Experimental results

Q: What unit cell has been measured for CdCu2SnSe4 (I-42m)?
A: a = 5.81 Å.

Q: What unit cell has been measured for La2BiO2 (I4/mmm, powder)?
A: a = 4.084 Å.

Q: What unit cell has been measured for Cr1.934Mn0.066GaC (P63/mmc, 295 K)?
A: a = 2.898 Å, c = 12.613 Å.

Q: What unit cell has been measured for Ca3SnO (Pm-3m, ceramic, cubic antiperovskite, 300 K)?
A: a = 4.824 Å.

Q: What unit cell has been measured for C4HCl2KO4 (P1, 90 K)?
A: 14.28 Å³ per atom.

Task: give the experimental result for In0.995Cd0.005 (I4/mmm).
Answer: unit cell c = 4.936 Å

Q: What unit cell has been measured for CsAu (Pm-3m)?
A: a = 4.263 Å.

Q: What unit cell has been measured for C10H7ClN2O2 (P21, 296 K)?
A: 10.80 Å³ per atom.

Task: give the experimental result for (NH4)2PtCl6 (Fm-3m, powder, 298 K).
Answer: unit cell a = 9.858 Å

Q: What unit cell has been measured for Ba4Br6O (P63mc, 173 K)?
A: c = 7.859 Å.

Q: What unit cell has been measured for MgPdF6 (R-3)?
A: a = 4.98 Å, c = 13.48 Å, 12.06 Å³ per atom.

Task: give the experimental result for LiV2O5 (Cmcm).
Answer: unit cell a = 3.602 Å, b = 9.905 Å, c = 11.242 Å, 12.53 Å³ per atom

Task: give the experimental result for TiNiSb (F-43m).
Answer: unit cell a = 5.872 Å, 16.87 Å³ per atom

Q: What unit cell has been measured for Sn3BrF5 (P21/c)?
A: 19.28 Å³ per atom.

Task: give the experimental result for Ba3P3BrO10 (P212121, 293 K).
Answer: unit cell a = 7.172 Å, b = 11.364 Å, c = 13.998 Å, 16.78 Å³ per atom

Q: What unit cell has been measured for CaH2 (Pnma, powder)?
A: a = 5.945 Å, b = 3.592 Å, c = 6.805 Å.

Task: give the experimental result for Fe3P2(H2O3)4 (P21/c, 298 K).
Answer: unit cell b = 4.646 Å

Q: What unit cell has been measured for Tm2TiAl3 (R-3m, powder, 295 K)?
A: c = 13.413 Å.

Task: give the experimental result for Mn3IrSi (P213, powder, 5 K).
Answer: unit cell a = 6.491 Å

Q: What unit cell has been measured for CsZnGaF6 (Fd-3m)?
A: a = 10.29 Å.

Task: give the experimental result for Eu0.816Ba0.184O (Fm-3m).
Answer: unit cell a = 5.218 Å

Q: What unit cell has been measured for B3Pb10I3O13 (Cc, 100 K)?
A: 19.82 Å³ per atom.

Task: give the experimental result for CeNiAl (P-62m).
Answer: unit cell a = 6.976 Å, c = 4.021 Å

Task: give the experimental result for SrH2 (Pnma).
Answer: unit cell a = 6.364 Å, b = 3.875 Å, c = 7.343 Å, 15.09 Å³ per atom

Task: give the experimental result for Ga2RhC4Cl7O4 (P-1).
Answer: unit cell 22.90 Å³ per atom

Q: What unit cell has been measured for NdAlO3 (R-3c, powder)?
A: a = 5.321 Å, c = 12.916 Å.

Task: give the experimental result for LiSrCoF6 (P21/c, powder).
Answer: unit cell b = 8.759 Å

Q: What unit cell has been measured for H2C3S2O4F6 (P21, 294 K)?
A: 13.13 Å³ per atom.

Task: give the experimental result for EuPdMg (Pnma).
Answer: unit cell a = 7.538 Å

Task: give the experimental result for Ba2CeBiO6 (Pnma).
Answer: unit cell a = 6.179 Å, b = 8.729 Å, c = 6.216 Å

Q: What unit cell has been measured for KAg3Se2 (C2/m)?
A: a = 16.61 Å, b = 4.384 Å, c = 8.759 Å.

Q: What unit cell has been measured for C3H4ON4 (P21/c, 298 K)?
A: 9.48 Å³ per atom.